| compound | unit cell, lab-measured |
|---|---|
| Tm2Te4SO14 (P-1, 100 K) | 14.01 Å³ per atom |
| TiVO4 (P42/mnm) | a = 4.58 Å |